Reported measurements

In the laboratory, Zr2Se (Pnnm) shows a unit cell of a = 12.598 Å, b = 15.745 Å, c = 3.613 Å, 19.91 Å³ per atom. In the laboratory, H7C6NO3 (P21/c, 200 K) shows a unit cell of 10.18 Å³ per atom. According to lab measurements, BaEr2O4 (Pnma, powder) has a unit cell of a = 10.373 Å, b = 3.436 Å, c = 12.07 Å. In the laboratory, Ga0.51In0.49P (F-43m) shows a unit cell of a = 5.654 Å. In the laboratory, BaTl4 (C2/m, 293 K) shows a unit cell of 30.98 Å³ per atom. According to lab measurements, CaGaGe (P63/mmc) has a unit cell of a = 4.225 Å, c = 17.315 Å, 22.31 Å³ per atom. According to lab measurements, CsGaSb4 (Pnma, powder) has a unit cell of a = 10.742 Å, b = 4.219 Å, c = 18.448 Å. According to lab measurements, Rb2TcF6 (P-3m1, 200 K) has a unit cell of a = 5.949 Å, c = 4.759 Å.